Reported measurements

## CdS (P63mc, 688 K): S fraction x in wurtzite CdSxTe1-x at the S-rich edge of the CdS-CdTe miscibility gap at 415 C; CdS dissolves Te on up to 1-x, or 3%, of its S sites
Measured results
value: 0.97 S fraction of anion sites